Another example is Sb5O7I, with a band gap of around 3.3 eV.

How wide is the band gap in InI3 (P21/c)? It's approximately 2.71 eV.

The accepted value for the band gap of BaPd(IO3)4 is approximately 1.97 eV.

The conduction band of cesium tellurium iodide (Cs2TeI6) lies 1.5 eV above its valence band.

The band gap of silver orthoperiodate (Ag5IO6) (1.4 eV) is narrower than that of potassium iodate (4.02 eV).

How wide is the band gap in antimony sulfide iodide? It's about 1.84 eV.

C18H42Bi2I9N3 has a band gap of approximately 2.02 eV.

Potassium iodoplatinate is known to have a band gap of 1.36 eV.

Bismuth sulfoiodide (BiSI) is a semiconductor whose band gap is approximately 1.63 eV.